compound & method & value [Å] \\
\hline
In (I4/mmm, powder, 78 K): Basal edge a of the face-centred tetragonal cell (√2 times the I4/mmm a) of indium with 6 at.% Hg at 78 K; it grows with Hg content while c/a falls (1.05136 here) & experiment & 4.5909 \\
Al2CdS4 (I-4, powder, along a, 300 K): Lattice constant a of defect-chalcopyrite CdAl2S4 under 9.9 GPa of hydrostatic pressure (not biaxial strain), down from 5.541 Å at 1 atm & experiment & 5.252 \\